With a band gap of 1.28 eV, Tl2HgGeSe4 is a semiconductor. The valence and conduction bands of Hg2GeTe4 are separated by around 0.4 eV. For Rb2Hg3Sn2S8, the band gap is about 2.4 eV. The band gap in RbHgSbSe3 amounts to 1.75 eV. SrHgGeSe4 is a semiconductor whose band gap is approximately 2.42 eV. The band gap in Tl2Hg3Te4 amounts to 0.9 eV.